Table 1. Band gap of some solids
Material	Eg (eV)
La₃Ir₃O₁₁	0.06
CeIr₂B₂	0